- V2WO6 (P42/mnm, powder, 295 K): unit cell (experimental) a = 4.633 Å
- Co3Mo3N (Fd-3m, powder, 295 K): unit cell (experimental) a = 11.024 Å
- PrAlGe (I41md, powder, 295 K): unit cell (experimental) a = 4.25 Å, c = 14.623 Å
- Gd2NiGe3 (P6/mmm): unit cell (experimental) a = 4.085 Å, c = 4.119 Å
- Ag9PbSb9S19 (Fm-3m, 298 K): unit cell (experimental) a = 5.67 Å
- LiFePO4 (Pnma, powder, olivine, Pnma setting): unit cell (experimental) a = 10.337 Å, b = 6.011 Å, c = 4.695 Å
- SiP (Cmc21, 293 K): unit cell (experimental) a = 3.526 Å, b = 20.563 Å, c = 13.666 Å
- Cs6Dy21Se34Cl (C2/m, 293 K): unit cell (experimental) 30.63 Å³ per atom
- KCaI3 (Cmcm): unit cell (experimental) a = 4.561 Å, b = 15.086 Å, c = 11.639 Å
- HgH4C2S2O8F6 (P-1, 295 K): unit cell (experimental) 13.02 Å³ per atom
- Y4Zr3O12 (R-3): unit cell (experimental) a = 9.738 Å, c = 9.115 Å
- PrNiO3 (Pnma): unit cell (experimental) a = 5.38 Å, b = 7.626 Å, c = 5.419 Å, 11.12 Å³ per atom